The forbidden gap of LaRu₂As₂ is 0 eV, as it is metallic. Another example is LaMg₆Ga₆S₁₆, with a forbidden gap of 3.0 eV. It takes about 5.6 eV to lift an electron across the forbidden gap of LaAlO₃. For LaAg, the forbidden gap is zero.